GaFeO3's band gap is 2.7 eV. $E_g$(Ho3GaS6) = 3.03 eV.